CeVO₄ exhibits a forbidden gap of about 1.8 eV. CeCoSi has no forbidden gap: it is a metal. The conduction band of Ce₂O₃ lies 2.4 eV above its valence band. CeNi₂Si₂ has no forbidden gap: it is a metal.